Table 1. Band gap of some solids
Material	E_g (eV)
La4FeSb2S10	1.0
Hf3Fe(CuS4)2	0.22
FeSb2Te	0.27
Er(FeGe)2	0
Ba2FeSbS5	0.95
FeGeU	0